Lanthanum vanadite is a semiconductor whose band gap is about 1.1 eV.

Dysprosium orthovanadate (DyVO4) is a wide-gap material. Its band gap is 3.72 eV.

Another example is sodium tetrathiovanadate (Na3VS4), with a band gap of 2.1 eV.

Ti0.9532V0.0468O2 is a wide-gap material. Its band gap is around 3.12 eV.

Bi0.5Y0.5VO4 is characterized by a band gap of approximately 2.7 eV.

For VRu, the band gap is zero.